| Crystal | Eg (eV) |
|---|---|
| Ag6PS5Cl | 2.01 |
| Ag2GeS3 | 1.98 |
| Pb10Ag3Sb11S28 | 1.39 |
| Ag0.65Bi0.45I2 | 1.5 |
| Ag1.5Cu1.5PS4 | 2.37 |
| Cs2TiAg2S4 | 2.44 |